For RbSmGeSe4, E_g = 2.2 eV.

NaGe3P3 is characterized by a band gap of 2.06 eV.